Measurements on LiH2ClO (Cmcm, 173 K) yield a unit cell of a = 7.626 Å, b = 7.711 Å, c = 7.659 Å, 11.26 Å³ per atom. Measurements on OsC4ClO4 (P212121) yield a unit cell of a = 9.36 Å, b = 9.879 Å, c = 16.014 Å, 18.51 Å³ per atom. Measurements on Zr2Co (I4/mcm, powder, 303 K) yield a unit cell of a = 6.36 Å, c = 5.514 Å. Measurements on Li3U7P5O35 (P-421m) yield a unit cell of a = 9.931 Å, c = 14.574 Å, 14.37 Å³ per atom. Measurements on C10H7Br5O (P-1, 293 K) yield a unit cell of 14.61 Å³ per atom. By experiment, one obtains for FeHO2 (Pnma, 298 K) a unit cell of a = 9.913 Å, b = 3.013 Å, c = 4.58 Å, 8.55 Å³ per atom. By experiment, one obtains for SrFe2As2 (I4/mmm, powder, tetragonal ThCr2Si2 type) a unit cell of a = 3.926 Å, c = 12.375 Å. By experiment, one obtains for Rb6Si10O23 (Amm2) a unit cell of a = 8.055 Å, b = 16.29 Å, c = 9.348 Å, 15.73 Å³ per atom. By experiment, one obtains for ZnCdC4Se4N4 (I-4, 291 K) a unit cell of a = 11.331 Å, c = 4.631 Å, 21.24 Å³ per atom. By experiment, one obtains for LiCo0.85Ni0.15O2 (R-3m, layered rhombohedral R-3m, hexagonal setting, 300 K) a unit cell of a = 2.82 Å, c = 14.065 Å. By experiment, one obtains for Sc4AlN5 (Fm-3m) a unit cell of a = 4.411 Å. By experiment, one obtains for LuAlB4 (Cmmm, 298 K) a unit cell of a = 7.289 Å, b = 9.286 Å, c = 3.504 Å, 9.88 Å³ per atom. By experiment, one obtains for FeSbRh2 (I4/mmm) a unit cell of a = 4.067 Å, c = 7.016 Å. By experiment, one obtains for YNi2 (F-43m, polycrystal) a unit cell of a = 14.35 Å. Measurements on HgIn2S4 (Fd-3m) yield a unit cell of a = 10.812 Å. Measurements on DyMgPb (I4/mmm, powder, 295 K) yield a unit cell of a = 4.407 Å, c = 15.947 Å. By experiment, one obtains for CeB2C (R-3m) a unit cell of a = 6.614 Å, c = 11.259 Å, 11.85 Å³ per atom. By experiment, one obtains for Mn3Cu0.5Co0.5N0.88 (Pm-3m, 295 K) a unit cell of a = 3.889 Å. By experiment, one obtains for C18H10S2 (P21/c, 120 K) a unit cell of b = 5.904 Å. By experiment, one obtains for Dy3Ga5O12 (Ia-3d, powder, cubic garnet, 300 K) a unit cell of a = 12.311 Å. Measurements on CaF2 (Pnma) yield a unit cell of a = 6.018 Å, b = 3.614 Å, c = 7.023 Å. By experiment, one obtains for NdNbO4 (C2/c) a unit cell of c = 5.14 Å. By experiment, one obtains for CsFe2S3 (Cmcm, powder) a unit cell of a = 9.519 Å, b = 11.583 Å, c = 5.482 Å. Measurements on MnSiRu2 (Fm-3m, powder) yield a unit cell of a = 5.887 Å. Measurements on Y3MoB7 (Cmcm) yield a unit cell of a = 3.478 Å, b = 15.979 Å, c = 9.476 Å. Measurements on K5InMo4O16 (Cc) yield a unit cell of 16.25 Å³ per atom. By experiment, one obtains for ThIr3 (R-3m, powder, rhombohedral PuNi3 type, hexagonal setting, 300 K) a unit cell of a = 5.339 Å, c = 26.423 Å. Measurements on Li2ZrF6 (P21/c, 293 K) yield a unit cell of 10.71 Å³ per atom. Measurements on K2MnH8S2O12 (P21/c, 110 K) yield a unit cell of 11.31 Å³ per atom. Measurements on BiPO4 (P21/c, powder, 300 K) yield a unit cell of b = 6.941 Å. Measurements on LaPO4 (P21/c, powder, monazite, P21/n setting) yield a unit cell of a = 6.839 Å, b = 7.075 Å, c = 6.508 Å. Measurements on Tm0.75Tb0.25Al2 (Fd-3m, 295 K) yield a unit cell of a = 7.797 Å.